Band gap
- PdCrO₂: 0 eV
- chromium(III) vanadate (CrVO₄): 2.6 eV